Fe3C (Pnma, powder, orthorhombic cementite) | measured | magnetic order ferromagnetic
Cu2V2O7 (Fdd2, canted, with a weak ferromagnetic moment, at 5 K, from the magnetisation, on a polycrystal) | measured | magnetic order antiferromagnetic
CeB2C2 (P4/mbm, sinusoidally modulated, k = (0.167, 0.167, 0.114), at 4.7 K, by neutron diffraction, on a powder) | measured | magnetic order antiferromagnetic
Ce2Ir3Si5 (Ibam, down to 1.6 K, by susceptibility and heat capacity, on a polycrystal) | measured | magnetic order none
Mn6Ni16Si7 (Fm-3m, of the Mn moments, with k = (0, 0, 1), at 4 K, by neutron diffraction, on a powder, for Mn) | measured | magnetic order antiferromagnetic
YbBi2ClO4 (P4/mmm, at low temperature) | measured | magnetic order antiferromagnetic
HoB4 (P4/mbm, in a non-collinear pattern, by neutron diffraction, on a powder, at low temperature) | measured | magnetic order antiferromagnetic
Ba3Cu3Sc4O12 (I4/mcm, powder, tetragonal, 2 K) | measured | magnetic order antiferromagnetic
NaCrF3 (P-1, powder, triclinic NaCuF3 type) | measured | magnetic order antiferromagnetic
NiSb2O4 (P42/mbc, in a C-type pattern) | measured | magnetic order antiferromagnetic
Ba2LuRuO6 (Fm-3m, in a type I pattern of the face-centred cubic lattice, by neutron diffraction, at low temperature) | measured | magnetic order antiferromagnetic
CeScSi (I4/mmm, on a polycrystal, at low temperature) | measured | magnetic order antiferromagnetic
LiMnO2 (Pmmn, in a pattern that doubles all three axes, at 11 K, by neutron diffraction, on a powder) | measured | magnetic order antiferromagnetic
Cs3C60 (Pm-3n, powder, A15 cubic) | measured | magnetic order antiferromagnetic
Mn3(SeO3)3H2O (P-1, powder, triclinic selenite hydrate, 2 K) | measured | magnetic order antiferromagnetic
PrZn (Pm-3m, k = (0, 0, 1/2), at 4.2 K, by neutron diffraction) | measured | magnetic order antiferromagnetic
U3Sb4 (I-43d) | measured | magnetic order ferromagnetic
Li2MnO3 (C2/m, monoclinic layered honeycomb, 10 K) | measured | magnetic order antiferromagnetic
Li2MnSiO4 (Pmn21, from the magnetic susceptibility, on a powder, at low temperature) | measured | magnetic order antiferromagnetic
PdSb2U (P4/nmm) | measured | magnetic order antiferromagnetic
Rh2MnGe (Fm-3m) | measured | magnetic order ferromagnetic
MgNdSn (I4/mmm, in a commensurate pattern, by neutron diffraction, on a powder) | measured | magnetic order antiferromagnetic
Al2NiTm (Cmcm, of the Tm moments, by magnetic measurements, on a polycrystal, at low temperature, for Tm) | measured | magnetic order ferromagnetic
Fe2As (P4/nmm, tetragonal Cu2Sb type) | measured | magnetic order antiferromagnetic